RhI3 possesses a gap of 1.2 eV. CeRh2As2 has a gap of 0 eV. It is a metal. What is the gap of RhP? It has none, as it is a metal. For RhMo, the gap is zero. YRh4B4 is metallic, so its gap is 0 eV. Take the gap of RhAsSb to be around 0.4 eV. Rh3Bi14 has a gap of 0 eV. It is a metal. For B4Rh4Tm, the gap is zero. LaRhSb is a metallic conductor, and has no gap. CeRhGe3 is a metallic conductor, and has no gap.